What is the bandgap of MnSe? It is about 2.5 eV. The conduction band of CsHgYSe₃ lies 2.54 eV above its valence band. The bandgap is 2.0 eV in Rb₄GeP₄Se₁₂, against 1.17 eV in Hg₂GeSe₄. With a bandgap of 1.7 eV, Lu₂EuSe₄ is a semiconductor. Take the bandgap of SrSe to be 3.81 eV. Take the bandgap of KPbBiSe₃ to be 0.58 eV. HfS1.2Se0.8 is a semiconductor with a bandgap of 1.66 eV. The bandgap of KCeSe₄ (1.59 eV) is narrower than that of Ga₂GeSnSe₆ (1.98 eV).